[experimental] AlPt3 (P4/mbm, powder, GaPt3 type): unit cell = a = 5.47 Å, c = 7.8 Å
[experimental] NaSc(GeO3)2 (C2/c, 293 K): unit cell = a = 10.17 Å, b = 9.15 Å, c = 5.57 Å
[experimental] Rb2NbF6 (P-3m1, 293 K): unit cell = a = 6.07 Å, c = 4.8 Å, 17.0 Å³ per atom
[experimental] Tb3Ag4Sn4 (Immm, powder): unit cell = a = 4.55 Å, b = 7.3 Å, c = 15.16 Å
[experimental] K3Zr6BeCl15 (C2/c): unit cell = 26.2 Å³ per atom
[experimental] Sn3N4 (Fd-3m, powder): unit cell = a = 9.03 Å
[experimental] (CH3CH2NH3)2CuCl4 (Pbca, orthorhombic layered perovskite, Pbca setting, 300 K): unit cell = a = 7.48 Å, b = 7.38 Å, c = 21.25 Å
[experimental] VClO (Pmmn, powder): unit cell = c = 7.91 Å
[experimental] Yb(MgSb)2 (P-3m1): unit cell = a = 4.65 Å, c = 7.54 Å
[experimental] Sr2BN2Cl (Pnma): unit cell = a = 12.43 Å, b = 4.17 Å, c = 9.21 Å
[experimental] BC18O2F15 (P-1, 203 K): unit cell = 12.8 Å³ per atom
[experimental] C11H7ClFN3O (Cc, 120 K): unit cell = 11.0 Å³ per atom
[experimental] LaH6Au3C6N6O3 (P63/mcm, 213 K): unit cell = a = 6.66 Å, c = 18.74 Å, 14.4 Å³ per atom
[experimental] GaN0.9995O0.0005 (P63mc): unit cell = c = 5.19 Å
[experimental] Mg3NF3 (Pm-3m): unit cell = a = 4.22 Å, 10.7 Å³ per atom
[experimental] LaNi7.36In5.64 (Ibam): unit cell = a = 8.07 Å, b = 9.25 Å, c = 12.46 Å